Table 6. Forbidden gap of some solids
Material	$E_g$ (eV)
Sr2ZnGe2OS6	3.3
AgAlGeSe4	2.02
GeBi4Te7	0.21
germanium telluride (GeTe)	0.7
Li0.2Zn0.8Ge1.2Ga0.8N3	3.16
germanium diiodide	2.59